Cu₃SbSe₃ has a 0.95 eV band gap. Cobalt diselenide is a metal, with no band gap. With a band gap of 0.99 eV, CuInS0.4Se1.6 is a semiconductor. Cu2.03Zn1.04Ge0.66Si0.31Se4 has a wider band gap (1.47 eV) than SnSe0.9Te0.1 (0.76 eV). $E_g$(Pb₂VO₂(SeO₃)₂Cl) = 2.41 eV. Another example is europium selenide (EuSe), with a band gap of around 1.8 eV. Cs₆Sn₂Se₄(PSe₅)₂ has a 2.09 eV band gap. The band gap in Cu₂EuGeSe₄ amounts to 1.74 eV. InSb₂Se₄Br's band gap is approximately 1.35 eV.